{"formula": "Bi(BO2)3 (C2, powder): Linear compressibility of alpha-BiB3O6 along the principal x axis (the direction that lengthens, near a) under hydrostatic pressure, averaged over 0-2 GPa; defined as -(1/L)dL/dP, so the negative value means the crystal expands along x as pressure rises", "source": "experimental", "value [TPa^-1]": -11.7}